$E_g$(C14H10) = 3.9 eV.

Triiron carbide (Fe3C) is a metallic conductor, and has no band gap.